PdSn has no band gap: it is a metal.

What is the band gap of CeRhSn2? It has none, as it is a metal.

The accepted value for the band gap of Cu2Sn3S7 is 0.93 eV.

SnS0.34Se1.66 is a semiconductor whose band gap is 1.41 eV.

La3Rh4Sn13 is a metal ($E_g$ = 0 eV).

Cu2MnSnS4 is a semiconductor whose band gap is 1.59 eV.